GdTe
Bandgap: 0 eV

Gd4Ti(SeO)4
Bandgap: 0.38 eV